The bandgap of copper(I) selenide (Cu2Se) (1.2 eV) is narrower than that of CsInSn2Se6 (1.78 eV). It takes about 1.95 eV to lift an electron across the bandgap of SnS1.76Se0.24. Tl2SnSe3 is known to have a bandgap of 1.3 eV. RhSe3 has a bandgap of approximately 0.7 eV. Another example is Ga0.4In1.6Se3, with a bandgap of 2.04 eV. K2Ag2SnSe4's bandgap is about 1.8 eV. The valence and conduction bands of BaFe1.79Se3 are separated by approximately 0.3 eV. How wide is the bandgap in GeS0.63Se0.37? It's 1.42 eV. Cu2BaSnSe2S2 is a semiconductor whose bandgap is 1.63 eV.